BaCu₃InS₄ has a band gap of about 2.02 eV. CuSnCrS₄'s band gap is about 0.9 eV.